Ba1.8H2.6I has a 3.1 eV forbidden gap.

Ag2BaGeS4 is a semiconductor whose forbidden gap is about 2.12 eV.

BT4 (BaTi4O9) is a wide-gap material whose forbidden gap is 3.7 eV.

Ba3In2O6's forbidden gap is about 2.8 eV.

The forbidden gap in BGGSe (BaGa2GeSe6) amounts to approximately 2.22 eV.

With a forbidden gap of 3.4 eV, barium dititanate (BaTi2O5) is a wide-gap material.